Take the band gap of AgPbBiSe₃ to be 0.48 eV. AgCNO's band gap is 4.0 eV. Silver niobium oxide (AgNbO₃) is characterized by a band gap of 2.8 eV. The band gap is 2.15 eV in AgGaGe₂Se₆, against 1.98 eV in Ag₂GeS₃. The band gap in Ag0.5In0.5ZnS2 amounts to 1.95 eV. Silver molybdate (Ag₂MoO₄) has a wider band gap (3.38 eV) than Ag₂SrSiS₄ (2.08 eV). It takes approximately 3.12 eV to lift an electron across the band gap of AgIn(WO₄)₂. With a band gap of 1.9 eV, AgInS₂ (chalcopyrite) is a semiconductor.